RbHfCuS₃
Band gap: 1.7 eV

CuPbAsS₃
Band gap: 1.33 eV